It takes approximately 3.66 eV to lift an electron across the band gap of Sr2ZnO2Cl2.

SrRu4Sb12 is a metal, with no band gap.